Values from experiment

composition, source, unit cell
"C5H4NO2 (P-1, 296 K)", experimental, 9.54 Å³ per atom
"SmH2ClO2 (Pnma, 296 K)", experimental, "a = 12.601 Å, b = 3.771 Å, c = 6.274 Å, 12.42 Å³ per atom"
YZnCuP2 (P-3m1), experimental, a = 3.983 Å
La2GeI2 (P-3m1), experimental, "a = 4.451 Å, c = 10.868 Å, 37.29 Å³ per atom"
"CuH3C3N2 (P21/c, 120 K)", experimental, 13.32 Å³ per atom
"H14C6N2O5 (P21/c, 120 K)", experimental, 8.04 Å³ per atom
"C10H12Cu2N4O13Sr (P-1, 296 K)", experimental, 10.12 Å³ per atom
EuFeO3 (Pnma), experimental, "a = 5.606 Å, b = 7.685 Å, c = 5.372 Å, 11.57 Å³ per atom"
"C4H12Cl2PtS2 (P21/c, 295 K)", experimental, a = 8.464 Å
Hf2.85Zr0.15N1.74 (R-3m), experimental, a = 3.212 Å
"CsPrCdSe3 (Cmcm, 153 K)", experimental, "a = 4.356 Å, b = 15.747 Å, c = 11.348 Å, 32.43 Å³ per atom"
"Tb2FeAl4Ge2 (I4/mmm, polycrystal)", experimental, c = 19.615 Å
"SrTiO3 (Pm-3m, powder)", experimental, a = 3.911 Å
TaNi2 (I4/mmm), experimental, "a = 3.16 Å, c = 7.95 Å, 13.23 Å³ per atom"
HgTe (F-43m), experimental, a = 6.462 Å
KCr4O8 (I4/m), experimental, "a = 9.76 Å, c = 2.93 Å"